Another example is KIO3, with a band gap of 4.02 eV.

Eg(KInSn2S6) = 2.17 eV.

KHfCuS3 and K3Ta2S11 have band gaps of 1.7 and 2.21 eV, respectively.

For KY(WO4)2, Eg = 4.3 eV.

The accepted value for the band gap of Na0.2K0.8AsSe2 is around 2.07 eV.